Values from experiment

Experiment gives CaV3O7 (Pnma, 287 K) a unit cell of a = 10.444 Å, b = 10.368 Å, c = 5.293 Å, 13.03 Å³ per atom. Experiment gives Ti1.038Al1.956Si0.006 (I41/amd) a unit cell of a = 3.968 Å, c = 24.312 Å. Experiment gives CeB4 (P4/mbm) a unit cell of a = 7.203 Å, c = 4.101 Å, 10.64 Å³ per atom. Experiment gives SrSnAu (Pnma) a unit cell of a = 23.414 Å, b = 4.818 Å, c = 8.267 Å, 25.91 Å³ per atom. Experiments find that Mo0.768Ti0.032B1.76C0.24 (P6/mmm) has a unit cell of a = 3.048 Å, c = 3.094 Å. Experiments find that Ag2In2GeSe6 (Cc) has a unit cell of a = 12.692 Å, b = 7.492 Å, c = 12.644 Å. Experiment gives GdRu4Sn6 (I-42m) a unit cell of c = 9.776 Å. Experiments find that FeTe0.95S0.05 (P4/nmm, 300 K) has a unit cell of a = 3.813 Å, c = 6.257 Å. Experiments find that CaCo2P2 (I4/mmm, powder, 270 K) has a unit cell of c = 9.596 Å. Experiments find that HfNiGe (Pnma, polycrystal) has a unit cell of b = 3.81 Å. Experiments find that NdS (Fm-3m, powder) has a unit cell of a = 5.694 Å. Experiments find that K2PdCl4 (P4/mmm) has a unit cell of a = 7.05 Å, c = 4.1 Å, 29.11 Å³ per atom. Experiment gives C12H8CoN2O4 (Imm2, 293 K) a unit cell of a = 10.977 Å, b = 11.402 Å, c = 5.403 Å, 12.52 Å³ per atom. Experiments find that CaMn2O4 (Pbcm, 293 K) has a unit cell of a = 3.155 Å, b = 9.988 Å, c = 9.677 Å, 10.89 Å³ per atom. Experiments find that LiH4C5SNO3 (P-1, 293 K) has a unit cell of 10.97 Å³ per atom. Experiments find that DyNiSi3 (Cmmm, powder) has a unit cell of a = 3.922 Å, b = 20.955 Å, c = 3.946 Å. Experiments find that BaFe1.906Co0.094As2 (I4/mmm, doped, tetragonal, room-temperature phase, 300 K) has a unit cell of a = 3.961 Å, c = 12.992 Å. Experiments find that CaCu2Ge2 (I4/mmm) has a unit cell of a = 4.14 Å, c = 10.23 Å. Experiments find that C24H12 (P21/c) has a unit cell of b = 4.69 Å. Experiments find that Cd0.977Al0.023O (Fm-3m, film) has a unit cell of a = 4.691 Å. Experiments find that AlN (P63mc, film) has a unit cell of a = 3.12 Å. Experiment gives H2C4N3ClOF6 (P-1, 296 K) a unit cell of 13.20 Å³ per atom. Experiment gives Sr2MgWO6 (I4/m, powder, 295 K) a unit cell of a = 5.588 Å, c = 7.945 Å. Experiments find that CsAuS2O8 (P21/c) has a unit cell of 16.11 Å³ per atom.